Values from experiment

[measured] KLiSO4 (P63): elastic constant C33 = 67 GPa
[measured] CdSe (P63mc): elastic constant C33 = 82 GPa
[measured] LiNbO3 (R3c, 296 K): elastic constant C33 = 235 GPa
[measured] GeO2 (P3221): elastic constant C33 = 118 GPa